Table 6. Gap of some solids
Material	E_g (eV)
Li0.8Zn0.2Ge1.8Ga0.2N3	3.54
Zn0.51Ga0.49N0.49O0.51	2.65
Ca5Sb2(NH)2	1.88
Ti2AlN	0